Values from experiment

- LaAlO3 (R-3c): elastic constant C66 (experimental) 93 GPa
- UCoAl (P-62m, hexagonal ZrNiAl-type, 200 K): elastic constant C66 (experimental) 43 GPa
- AlHO2 (Pmn21): elastic constant C66 (experimental) 129 GPa
- BeO (P63mc): elastic constant C66 (experimental) 167 GPa
- MnF2 (P42/mnm, 295 K): elastic constant C66 (experimental) 70 GPa